Laboratory data

ZnO (P63mc, (10-10) face) was studied experimentally, and its electron affinity equals 4.6 eV.
Se (P3221, film) was studied experimentally, and its electron affinity equals 4 eV.